BiOBr0.125I0.875
Bandgap: 1.75 eV

Ba₂LaBiO₆
Bandgap: 1.6 eV

Cs₃Bi₂I₆Cl₃
Bandgap: 2.07 eV

YPdBi
Bandgap: 0.1 eV

Bi₂Te₂Se
Bandgap: 0.3 eV

Bi₁₂TiO₂₀
Bandgap: 3.1 eV

AgPbBiTe₃
Bandgap: 0.28 eV

Rb₃Bi₂Br₉
Bandgap: 2.62 eV

AgBi(PSe₃)₂
Bandgap: 1.4 eV

Cs3Bi1.2Sb0.8Br9
Bandgap: 2.47 eV